Ba2GdSbO6 is a wide-gap material. Its band gap is 4.46 eV.

For antimony telluride iodide (SbTeI), $E_g$ = 1.28 eV.